The band gap is 1.44 eV in Ba3In2O5Cu2S0.5Se1.5, against 0.32 eV in Y₄Ti(SeO)₄.

With a band gap of 2.77 eV, Sr₂CoGe₂S₆O is a semiconductor.

The conduction band of WO₃ lies approximately 2.7 eV above its valence band.

The band gap of TbO₂ is 2.0 eV.

VOCl is a semiconductor with a band gap of approximately 2.0 eV.